Some typical values of the forbidden gap are 0 eV for TaPbS2, 0 eV for Ta, 0 eV for GeTa3 and 0 eV for TaAl3.